| Compound | $E_g$ (eV) |
|---|---|
| LaCrGe3 | 0 |
| FeCr2O4 | 2.5 |
| La2CrO6 | 2.39 |
| CrO3 | 2.0 |
| TbCrO3 | 3.27 |
| CrI3 | 1.2 |